| Compound | Band gap (eV) |
|---|---|
| Cs2NaVCl6 | 2.64 |
| NaInS1.5Se0.5 | 2.89 |
| NaRhO2 | 1.8 |
| NaK3Sn3Se8 | 2.2 |
| NaYbS2 | 2.7 |
| NaCu5S3 | 0.49 |
| NaBrO3 | 4.85 |
| Na2La2Ti3O10 | 3.5 |
| Cs2NaLa0.995Ce0.005Br6 | 5.95 |
| NaInS2 | 2.3 |